Values from experiment

Task: give the experimental result for ZnO (P63mc, film, hexagonal wurtzite, spectroscopic ellipsometry).
Answer: band gap 3.42 eV

Task: give the experimental result for TiO2 (I41/amd, film, anatase, spectroscopic ellipsometry).
Answer: band gap 3.28 eV

Q: What band gap has been measured for Bi12GeO20 (I23, optical)?
A: 3.25 eV.

Q: What band gap has been measured for Mg0.13Zn0.87O (P63mc, wurtzite, UV-Vis absorption)?
A: 3.57 eV.

Q: What band gap has been measured for Mn2V2O7 (C2/m, film, beta, monoclinic, UV-vis spectroscopy)?
A: 1.72 eV.

Q: What band gap has been measured for InN (P63mc, photoluminescence)?
A: 0.7 eV.

Task: give the experimental result for SrSi6N8 (Imm2, powder, diffuse reflectance edge).
Answer: band gap 3.6 eV

Task: give the experimental result for SnS0.31Se0.69 (Pnma, diffuse reflectance).
Answer: band gap 1.0 eV